| Compound | Forbidden gap (eV) |
|---|---|
| Zn0.24Ga0.76N0.76O0.24 | 2.78 |
| Ga0.2In0.8Sb | 0.23 |
| In1.6Ga0.4HgSe4 | 1.69 |
| gallium nitride | 3.4 |